$E_g$(MnSb2S4) = 1.0 eV.

NaSn0.5Mn0.5S2 is a semiconductor whose energy gap is 0.7 eV.

For Ba5In4Te4S7, the energy gap is 2.13 eV.

What is the energy gap of Ni3S2? It has none, as it is a metal.

The accepted value for the energy gap of Cu3HoS3 is 1.65 eV.

Li2MnSn3S8 is a semiconductor. Its energy gap is 1.28 eV.

The valence and conduction bands of NaInS1.5Se0.5 are separated by around 2.89 eV.

With an energy gap of 2.63 eV, AgHgPS4 is a semiconductor.

The valence and conduction bands of Ag5P(S2Cl)2 are separated by 2.71 eV.

SnS1.4Se0.6 is known to have an energy gap of 1.65 eV.